Band gap
- Ba2Cd2Cu2S5: 2.21 eV
- Gd2InSbO7: 2.9 eV
- SrFe4Sb12: 0 eV
- Rb3Sb: 1.0 eV